Q: What unit cell has been measured for Sr2Sb2Se3O2 (P21/c, 295 K)?
A: 24.05 Å³ per atom.